Experimental results

composition	direction of the moments (measured)
GdCo5 (P6/mmm, by magnetisation measurements)	along c
B4NdRh4 (P42/nmc, of the Nd moments, by neutron diffraction, for Nd)	along c
CaMnSi (P4/nmm, by neutron diffraction)	along c
BaMn2Sb2 (I4/mmm, at 6 K, by neutron diffraction, on a single crystal)	along c
EuFe2As2 (I4/mmm, for both the Eu and the Fe moments, at a low temperature, by magnetic x-ray scattering, on a single crystal)	along [110] of the tetragonal cell
LaMnSi (P4/nmm, at 4.2 K, by nuclear magnetic resonance, on a single crystal)	along c
VPO4 (Cmcm, at 2 K, by neutron diffraction, on a powder)	along the 7.8 Å axis
Fe2TeO6 (P42/mnm, at 3 K, by neutron diffraction, on a polycrystal)	along c
FeI2 (P-3m1)	along c
Co (P63/mmc)	along c
BaFeF4 (Cmc21)	along the 14.9 Å axis
LuFe2O4 (R-3m, by magnetometry, on a single crystal)	along c